The band gap in Pb2Ti4O9F2 amounts to around 3.0 eV.

Li2La2Ti3O10 has a band gap of about 3.64 eV.

For MgTi2O5, Eg = 3.6 eV.

TiAl has no band gap: it is a metal.

Na2La2Ti3O10 possesses a band gap of 3.5 eV.

The accepted value for the band gap of Ti0.99Cu0.01O2 is about 3.08 eV.